compound, source, value [meV/kbar^2]
"CdTe (F-43m, 14 K): Quadratic hydrostatic pressure coefficient of the direct band gap, from the bound-exciton photoluminescence line: the term beta in E(P) = E(0) + alpha*P + beta*P^2 fitted over 0-30 kbar at 14 K (negative: the gap's rise with pressure is sublinear)", experimental, -0.029